TlPb2Br3I2
Band gap: 2.53 eV

Sr0.25Pb1.75GeSe4
Band gap: 1.45 eV

Cu2PbO2
Band gap: 1.7 eV

Cu3Pd
Band gap: 0 eV

Al2NpPd5
Band gap: 0 eV

Pd4Se
Band gap: 0 eV